Values from experiment

formula, source, value [1e-4 eV/K]
Cd0.79Mn0.21Te (F-43m): temperature coefficient of the band gap, experimental, -5.73